CrTe is metallic, so its bandgap is 0 eV.

The bandgap is 2.39 eV in La₂CrO₆, against 1.4 eV in HgCr₂S₄.

Cr₇C₃ is a metal (Eg = 0 eV).

Cr₃Ru is metallic, so its bandgap is 0 eV.

What is the bandgap of CdCr₂S₄? It is 1.6 eV.